Al0.08In1.92Se3 and Cu3NbS3.4Se0.6 have band gaps of 1.8 and 2.44 eV, respectively.